The accepted value for the forbidden gap of TeO₂ is around 3.8 eV.

Take the forbidden gap of Sc₂O₃ to be 6.0 eV.

DyOBr is characterized by a forbidden gap of 5.41 eV.

BaTi₄O₉ possesses a forbidden gap of approximately 3.7 eV.